VNi₂Al has no band gap: it is a metal.

LaNiSi has a band gap of 0 eV. It is a metal.

It takes approximately 0.15 eV to lift an electron across the band gap of HoNiSb.

Bi₃Ni has a band gap of 0 eV. It is a metal.

Zirconium nickel stannide exhibits a band gap of 0.46 eV.

PrNi₂B₂C is metallic, so its band gap is 0 eV.